Table 5. Band gap of some solids
Material	Eg (eV)
ZnSnP₁₄	1.6
Sn₃PO₅F	3.62
InAs0.76P0.24	0.61
niobium phosphide (NbP)	0